What is the band gap of Pd₂YSn? It has none, as it is a metal. The band gap of CePd₂Si₂ is 0 eV, as it is metallic.